Some typical values of the band gap are 1.28 eV for Ba3Zr2S7 and 1.68 eV for ZrS2.